{"formula": "ZnSb2O6 (P42/mnm, ceramic, tetragonal trirutile, calorimetric)", "source": "experimental", "Debye temperature [K]": 539}